GePt is a metal, with no forbidden gap. NbGe2 has no forbidden gap: it is a metal. Another example is AgGaGeS4, with a forbidden gap of 2.8 eV. Another example is Cu2CdGeS1.6Se2.4, with a forbidden gap of 1.61 eV. Cu0.675Ga0.62Ge0.365S2 exhibits a forbidden gap of 2.24 eV. The forbidden gap of BaPt4Ge12 is 0 eV, as it is metallic. For Ag2GeS3, the forbidden gap is 1.98 eV. Yb3In3Ge2Au is metallic, so its forbidden gap is 0 eV. What is the forbidden gap of Cu2CdGeS2.4Se1.6? It is 1.75 eV. CeCu2Ge2 has a forbidden gap of 0 eV. It is a metal.